How wide is the energy gap in Ba1.724H2.447Cl? It's 3.1 eV. For Mg2NiH4, the energy gap is 1.68 eV.